For tricobalt boride (Co3B), the band gap is zero.

Cobalt(II) tantalate is a wide-gap material with a band gap of 3.22 eV.

Consider cobalt orthogermanate, which has a band gap of 3.16 eV.

KCo2As2 is a metal, with no band gap.

Cobalt triphosphide (CoP3) exhibits a band gap of 0.43 eV.

It takes around 1.7 eV to lift an electron across the band gap of bismuth cobaltite (BiCoO3).

Lanthanum cobalt phosphide oxide (LaCoPO) is metallic, so its band gap is 0 eV.

Ca3Co4Sn13 is a metal, with no band gap.

Ba2CoWO6 has a wider band gap (2.46 eV) than ZnFe4CoO8 (1.31 eV).